BaZnGeSe4
Energy gap: 2.46 eV

BaGa2Sb2
Energy gap: 0.35 eV

barium silicide (BaSi2)
Energy gap: 1.3 eV

Ba2Ca(BO2)6
Energy gap: 6.97 eV

BaTa2V2O11
Energy gap: 2.36 eV

barium metatantalate
Energy gap: 4.1 eV

Ba0.35Sr0.65Si2
Energy gap: 1.15 eV

Ba3LaNb3O12
Energy gap: 4.07 eV

barium iridium trioxide
Energy gap: 0.15 eV

Ag2BaSiS4
Energy gap: 2.2 eV